Bi₂Pt is a metallic conductor, and has no bandgap. The bandgap in Ce₃Pt₃Sb₄ amounts to 0.08 eV. MnPt is metallic, so its bandgap is 0 eV. PrMo₆S₈ has no bandgap: it is a metal. PrMnO₃'s bandgap is 1.0 eV. PrTi₂Al₂₀ is a metal (E_g = 0 eV).